| Crystal | Gap (eV) |
|---|---|
| Cs2ZnSn3Se8 | 2.12 |
| Li2ZnSnS4 | 2.87 |
| Si0.068Ge0.916Sn0.016 | 0.71 |
| Cs2Sb2Sn3S10 | 2.34 |
| SnS1.6Se0.4 | 1.9 |
| NaK3Sn3Se8 | 2.2 |